CuIr₂S₄ is a narrow-gap material. Its gap is 0.15 eV.

Cu₄SnS₄ is a semiconductor with a gap of about 0.92 eV.

Another example is Cu1.95Zn1.1Sn0.96Se4, with a gap of 1.01 eV.

CuCl possesses a gap of 3.4 eV.

Cu₃SbSe₃ has a gap of 0.95 eV.

Cu₃AsS₄ is a semiconductor. Its gap is approximately 1.24 eV.

KThCuS₃ has a 2.95 eV gap.

Cu₂Se's gap is around 1.2 eV.

The gap of CuTeCl (1.4 eV) is narrower than that of CuAlBrCl₃ (4.39 eV).